Table 7. Band gap of some solids
Material	Eg (eV)
Li5AlSe4	3.65
Cu2CdGeS0.8Se3.2	1.45
EuSe	1.8
Y4Ti(SeO)4	0.32